Band gap
- Li2CdSnS4: 3.26 eV
- KCeSiS4: 2.68 eV